Band gap
- GaInP₂: 1.9 eV
- Na₂Ga₂GeS₆: 3.29 eV
- CdGa₄Sb₄Te: 0.8 eV
- In0.93Ga0.07As: 0.48 eV
- Ga₂O₃ (β): 4.85 eV
- GaZr₂: 0 eV